Laboratory data

GdCr3(BO3)4 (R32, powder) | experimental | highest zone-centre phonon 1325 cm⁻¹
ZnIn2Te4 (I-4) | experimental | highest zone-centre phonon 171 cm⁻¹
BaMoO4 (I41/a) | experimental | highest zone-centre phonon 892 cm⁻¹
InAs (F-43m, at room temperature, by Raman scattering) | experimental | highest zone-centre phonon 217 cm⁻¹
K2PtBr6 (Fm-3m, powder, cubic) | experimental | highest zone-centre phonon 251 cm⁻¹
SiO2 (P42/mnm) | experimental | highest zone-centre phonon 966.2 cm⁻¹
GeSb2Te4 (R-3m) | experimental | highest zone-centre phonon 172.5 cm⁻¹
BeZn2Se3 (F-43m) | experimental | highest zone-centre phonon 466 cm⁻¹
MoSi2 (I4/mmm) | experimental | highest zone-centre phonon 440 cm⁻¹
Mg2As1.2P0.8O7 (C2/m) | experimental | highest zone-centre phonon 1200 cm⁻¹
ZrSe3 (P21/m, monoclinic quasi-1D ZrSe3) | experimental | highest zone-centre phonon 300 cm⁻¹
La2MnNiO6Pb0.1 (P21/c, 300 K) | experimental | highest zone-centre phonon 678 cm⁻¹
CaC6 (R-3m, 5 K) | experimental | highest zone-centre phonon 1525 cm⁻¹
NdFeO3 (Pnma, 300 K) | experimental | highest zone-centre phonon 647.5 cm⁻¹
BaVS3 (P63/mmc, 280 K) | experimental | highest zone-centre phonon 365 cm⁻¹
K2C2 (I41/acd, powder) | experimental | highest zone-centre phonon 1821 cm⁻¹
BiTeI (P3m1, nanostructure, 1 layer) | experimental | highest zone-centre phonon 147 cm⁻¹
ZnPS3 (C2/m, at room temperature, by Raman spectroscopy, on a single crystal) | experimental | highest zone-centre phonon 578 cm⁻¹
Sn3PO5F (P21/c, powder) | experimental | highest zone-centre phonon 1039 cm⁻¹
InAs (F-43m, polycrystal, 295 K) | experimental | highest zone-centre phonon 221.8 cm⁻¹
HfSiO4 (I41/amd, powder) | experimental | highest zone-centre phonon 1022 cm⁻¹
Rb2O2 (Immm, powder) | experimental | highest zone-centre phonon 782 cm⁻¹
SrPO3F (P21/c, powder) | experimental | highest zone-centre phonon 1192 cm⁻¹
Rb2MnF6 (Fm-3m, powder) | experimental | highest zone-centre phonon 630 cm⁻¹